AuZn is a metallic conductor, and has no band gap. Take the band gap of Zn0.07Ga0.93N0.93O0.07 to be 2.89 eV. The valence and conduction bands of ZnSc2S2.8Se1.2 are separated by 1.83 eV. Cu2ZnSn0.1Ge0.9S4 ($E_g$ = 2.2 eV) is a semiconductor.